Li2HfTeO6's bandgap is around 3.98 eV. Cd0.9Zn0.1Te has a wider bandgap (1.57 eV) than Cd(InTe2)2 (1.15 eV). Tellurium trioxide (TeO3) is characterized by a bandgap of about 3.25 eV. Cd0.2995Hg0.7005Te has a 0.23 eV bandgap. Iron ditelluride (FeTe2) is known to have a bandgap of 0.92 eV.